The accepted value for the band gap of Fe2O3 is 2.2 eV. Ba2FeSbS5's band gap is approximately 0.95 eV. The valence and conduction bands of K2Fe4O7 are separated by approximately 1.44 eV. RbF has a wider band gap (10.3 eV) than BaCuSeF (3.0 eV). MnF2 exhibits a band gap of 9.0 eV.